CoU6
Band gap: 0 eV

Li2Co(WO4)2
Band gap: 2.96 eV

La(CoB)2
Band gap: 0 eV

Co4Sc5Si10
Band gap: 0 eV

Li2CoSn3S8
Band gap: 1.36 eV

Mg2CoH5
Band gap: 2.0 eV